Co (Fm-3m, film, (111) face, 10 K): Orbital moment of Co along the in-plane easy axis in an uncapped film 1.25 monolayers thick on Rh(111) at 10 K, enhanced over bulk Co (uncertainty 0.06; sum rules with 2.8 d holes assumed) | experimental | value 0.34 muB per Co atom
Pd (Fm-3m): Total ferromagnetic saturation moment per Co atom, including the moment induced on Pd, in Pd with 1 at.% Co | experimental | value 8.9 muB per Co atom
Pd (Fm-3m): Total ferromagnetic saturation moment per Co atom, including the moment induced on Pd, in a Pd-Co alloy with 80 at.% Co | experimental | value 1.9 muB per Co atom
Pt (Fm-3m): Total (giant) magnetic moment per Co atom dissolved in Pt, including the polarisation induced in the surrounding Pt, for Co contents of about 2 at.% and above | experimental | value 3.6 muB per Co atom
Pd (Fm-3m): Total ferromagnetic saturation moment per Co atom, including the moment induced on Pd, in a Pd-Co alloy with 60 at.% Co | experimental | value 2.2 muB per Co atom
Co (Fm-3m, film): Layer-averaged magnetic moment of Co in Co/Rh (001) multilayers with Rh layers 0 to 4 Å thick (before the first antiferromagnetic coupling peak); it stays at about the bulk value, largely unchanged by the Rh | experimental | value 1.7 muB per Co atom
Pd (Fm-3m): Total ferromagnetic saturation moment per Co atom, including the moment induced on Pd, in Pd with 20 at.% Co | experimental | value 3.7 muB per Co atom